Measured properties

Mg3(PO4)2 (P21/c, powder, chopinite (Mg-sarcopside), Mg3(PO4)2-II, P21/a setting, 298 K) by measurement -> unit cell a = 10.215 Å, b = 4.739 Å, c = 5.907 Å
Co6Te3Cl2O12 (P42/mbc) by measurement -> unit cell a = 8.387 Å, c = 18.563 Å, 14.19 Å³ per atom
LuMn6Ge6 (P6/mmm) by measurement -> unit cell a = 5.208 Å, c = 8.129 Å, 14.69 Å³ per atom
NdMnO3 (Pnma) by measurement -> unit cell a = 5.849 Å, b = 7.543 Å, c = 5.416 Å, 11.95 Å³ per atom
Ba2ZnWO6 (Fm-3m) by measurement -> unit cell a = 8.116 Å
Y3InC (Pm-3m) by measurement -> unit cell a = 4.902 Å
MnGaFe2 (Pm-3m, 295 K) by measurement -> unit cell a = 3.728 Å
SO3 (P21/c) by measurement -> unit cell 13.78 Å³ per atom
Sm5Sb3H (P63/mcm) by measurement -> unit cell a = 9.104 Å, c = 6.345 Å, 25.30 Å³ per atom
FeNbF6 (R-3, powder) by measurement -> unit cell a = 5.42 Å
La2Hf0.4Zr1.6O7 (Fd-3m, 98.8% dense) by measurement -> unit cell a = 10.794 Å
LuPd3 (Pm-3m) by measurement -> unit cell a = 4.036 Å, 16.43 Å³ per atom
C10H18MgN12O6 (P-1, 100 K) by measurement -> unit cell 9.93 Å³ per atom
TlC2Br2O (Cmcm) by measurement -> unit cell a = 10.31 Å, b = 8.56 Å, c = 15.55 Å, 28.59 Å³ per atom
NbCr2 (Fd-3m) by measurement -> unit cell a = 6.974 Å, 14.13 Å³ per atom
NbF4 (I4/mmm, powder) by measurement -> unit cell a = 4.081 Å, c = 8.162 Å